Table 2. Bandgap of some solids
Material	E_g (eV)
Ga2Se1.2Te1.8	1.3
GaTe	1.66
CdGa4Sb4Te	0.8
Cu0.88Ag0.1InTe2	0.96
ZnGaTe2	1.2
Cd0.9716Zn0.0284Te	1.53